Reported measurements

composition & method & value [eV/kbar] \\
\hline
CdS (Fm-3m): Initial pressure coefficient dEg/dP of the indirect gap of rock-salt CdS between about 28 and 60 kbar, reported only as approximately zero; above 60 kbar the gap narrows as pressure rises & experiment & 0 \\